The bandgap of Ba1.724H2.447Cl is around 3.1 eV. Cesium hexachloroplatinate possesses a bandgap of about 2.16 eV. Another example is diyttrium trichloride, with a bandgap of around 1.14 eV. Eg(cesium tin chloride) = 2.8 eV.